For NbC0.5, the bandgap is zero. Nb2O5 ($E_g$ = 3.4 eV) is a wide-gap material. Take the bandgap of Sr2CrNbO6 to be 2.36 eV. With a bandgap of around 1.3 eV, CuNbN2 is a semiconductor. $E_g$(CeNbO4) = 3.25 eV. Nb2Se3 has a bandgap of 0 eV. It is a metal. Nb3Al has a bandgap of 0 eV. It is a metal. Nb0.6Ru0.4 is a metal ($E_g$ = 0 eV). IrNb is a metal ($E_g$ = 0 eV). HfNb is a metallic conductor, and has no bandgap.